YVSe2O8 is a semiconductor. Its energy gap is 2.7 eV. Ga5V2 has an energy gap of 0 eV. It is a metal. GeV4S8 (F-43m) is a narrow-gap material whose energy gap is approximately 0.3 eV. Zirconium vanadate (ZrV2O7) possesses an energy gap of 2.05 eV. Ti0.875V0.125O2 is a semiconductor with an energy gap of approximately 2.59 eV. What is the energy gap of TlV6S8? It has none, as it is a metal.